Bandgap
- cadmium germanium phosphide: 1.8 eV
- iridium diphosphide: 1.1 eV
- magnesium silicon diphosphide: 2.03 eV
- Li₃AlP₂: 2.75 eV
- CuGe₂P₃: 0.9 eV
- Cu₆PS₅Cl: 2.22 eV